Measured properties

In the laboratory, Co0.8Cu0.2 (Fm-3m, fcc (alpha Co) solid solution) shows a unit cell of a = 3.568 Å.